Reported measurements

Task: give the experimental result for FeSb2 (Pnnm, marcasite).
Answer: unit cell a = 5.825 Å, b = 6.531 Å, c = 3.195 Å

Task: give the experimental result for SbH6CN3F4 (P212121).
Answer: unit cell a = 5.096 Å, b = 10.554 Å, c = 12.218 Å, 10.95 Å³ per atom

Task: give the experimental result for LiH3CO3 (Pna21, 110 K).
Answer: unit cell a = 9.974 Å, b = 6.41 Å, c = 4.833 Å

Q: What unit cell has been measured for EuGe (Cmcm, powder)?
A: a = 4.715 Å, b = 11.26 Å, c = 4.101 Å.

Q: What unit cell has been measured for K2SbAu (Cmcm)?
A: c = 6.501 Å.

Q: What unit cell has been measured for Sr5Co2N4 (P4/ncc, 295 K)?
A: a = 8.673 Å, c = 12.443 Å, 21.27 Å³ per atom.

Q: What unit cell has been measured for Ca(Co0.75Ir0.25)1.89As2 (I4/mmm, collapsed-tetragonal ThCr2Si2 type, 300 K)?
A: a = 4.017 Å, c = 10.305 Å.

Q: What unit cell has been measured for C6H3O2NCl2 (C2/c, 293 K)?
A: 13.75 Å³ per atom.

Task: give the experimental result for InSb (F-43m).
Answer: unit cell a = 6.478 Å

Q: What unit cell has been measured for ZrZn2 (Fd-3m)?
A: a = 7.393 Å.

Task: give the experimental result for TiNb3S6 (P6322).
Answer: unit cell a = 5.743 Å, c = 12.416 Å

Q: What unit cell has been measured for NdSe (Fm-3m, polycrystal)?
A: a = 5.903 Å.

Task: give the experimental result for Na2Mg5P4O16 (P-1, 297 K).
Answer: unit cell 11.21 Å³ per atom

Task: give the experimental result for La3Mn2Sb3O14 (R-3m, powder, 295 K).
Answer: unit cell a = 7.539 Å, c = 17.789 Å

Task: give the experimental result for Li0.9Mn0.05TaO3 (R3c, 298 K).
Answer: unit cell a = 5.164 Å, c = 13.762 Å

Task: give the experimental result for CsReF6 (R-3, 293 K).
Answer: unit cell c = 8.14 Å

Task: give the experimental result for C11H9N3O (P-1, 120 K).
Answer: unit cell 9.57 Å³ per atom

Task: give the experimental result for Co2SiO4 (Pnma).
Answer: unit cell a = 10.328 Å, b = 6.019 Å, c = 4.782 Å, 10.62 Å³ per atom

Task: give the experimental result for Rb2MoS4 (Pnma, 293 K).
Answer: unit cell a = 9.66 Å, b = 7.035 Å, c = 12.436 Å, 30.18 Å³ per atom

Task: give the experimental result for CoGeO3 (C2/c, powder, monoclinic pyroxene, 300 K).
Answer: unit cell a = 9.662 Å, b = 8.993 Å, c = 5.17 Å

Task: give the experimental result for CsSnIBr2 (Pm-3m).
Answer: unit cell a = 5.93 Å

Q: What unit cell has been measured for PrMg2 (Fd-3m, powder, 4 K)?
A: a = 8.688 Å.

Q: What unit cell has been measured for H16C4SN10O6 (P-1, 120 K)?
A: 8.96 Å³ per atom.

Task: give the experimental result for Ca5Au2 (C2/c).
Answer: unit cell a = 16.857 Å, b = 6.809 Å, c = 7.746 Å